$E_g$(Ba2WO5) = 3.9 eV.

The band gap of TmCrO3 is approximately 3.29 eV.